Consider Yb2S3, which has a bandgap of 2.38 eV.

What is the bandgap of YbZnSn? It has none, as it is a metal.

What is the bandgap of YbFe4Sb12? It has none, as it is a metal.

The bandgap of Yb is 0 eV, as it is metallic.